Pb9Sb22S42 has a band gap of approximately 1.48 eV. The band gap of Na0.75Cu0.25In5S8 is 1.85 eV. The valence and conduction bands of Pb9Sb8S21 are separated by about 1.5 eV. It takes 3.21 eV to lift an electron across the band gap of Ba2SnS3F2. With a band gap of around 1.2 eV, thallous sulfide (Tl2S) is a semiconductor. CdSc2S4 has a band gap of 2.3 eV. CuRh2S4 is metallic, so its band gap is 0 eV. Ir6In32S21 has a band gap of about 1.48 eV. The band gap in copper cadmium germanium sulfide (Cu2CdGeS4) amounts to about 2.05 eV. Consider lithium hexathiohypodiphosphate, which has a band gap of around 3.74 eV.